Cu2BaSiSe4
Band gap: 2.62 eV

Cu2.03Zn1.04Ge0.66Si0.31Se4
Band gap: 1.47 eV